SnB2O3F2 is characterized by a band gap of 5.1 eV.

SbO2 exhibits a band gap of 3.26 eV.

AlPO4 ($E_g$ = 8.1 eV) is an insulator.

PrO2 is a semiconductor. Its band gap is around 2.0 eV.

LaVO3's band gap is 1.1 eV.

What is the band gap of Bi3Re3O11? It has none, as it is a metal.